The bandgap in LiNb0.75Ta0.25O3 amounts to 4.1 eV.

The bandgap in niobium(V) bromide (NbBr₅) amounts to around 2.0 eV.

What is the bandgap of Ti₇₅Nb₂₅? It has none, as it is a metal.

The accepted value for the bandgap of triniobium octachloride (Nb₃Cl₈) is 1.12 eV.

NbC0.5 has no bandgap: it is a metal.

OsNb₃ is a metal ($E_g$ = 0 eV).

NbN0.8 is a metal, with no bandgap.

The accepted value for the bandgap of GaNb₄S₈ is 0.13 eV.

Pb₃Na is a metal ($E_g$ = 0 eV).

The bandgap of Na₆Cd₇S₁₀ is 2.62 eV.